| compound | melting point [K], measured |
|---|---|
| Fe2As (P4/nmm) | 1203 |
| SnBr4 (P21/c) | 304 |
| BaHg (Pm-3m, polycrystal) | 1095 |
| PbMoO4 (I41/a, powder) | 1340 |
| C6H4N2O4 (P21/c) | 446.7 |
| ZnTe (F-43m) | 1568 |
| SbF3 (Ama2) | 560.1 |
| Tb2Ti2O7 (Fd-3m) | 2133 |
| Mg2Ca (P63/mmc) | 988 |
| InAs (F-43m) | 1210 |
| Pu2O3 (P-3m1) | 2358 |
| Mn2TiO4 (Fd-3m) | 1723 |
| WB (Cmcm, polycrystal) | 2938 |
| Sb2O3 (Pccn) | 929 |
| LiInSe2 (Pna21) | 1188 |
| InBO3 (R-3c, polycrystal) | 1883 |